RbBr (Fm-3m, 298.15 K) by measurement -> Grüneisen parameter 1.4